Table 5. Band gap of some solids
Material	Eg (eV)
B2LuOs	0
Ba0.999Eu0.001ClI	6.26
Ba2ZnS3	3.18
BaSrZnWO6	3.5
Cu2BaGeS4	2.49
BaFe4As12	0
Ba2Pt9B6	0
BaGeOS2	4.43
KBa2Ta3O10	3.5
Ba0.75Sr1.25ZnWO6	3.58